Reported measurements

Task: give the experimental result for CrB (Cmcm).
Answer: unit cell a = 2.969 Å, b = 7.858 Å, c = 2.932 Å, 8.55 Å³ per atom

Task: give the experimental result for Sr3NiPtO6 (R-3c, ceramic, K4CdCl6-derived rhombohedral, hexagonal setting).
Answer: unit cell a = 9.583 Å, c = 11.155 Å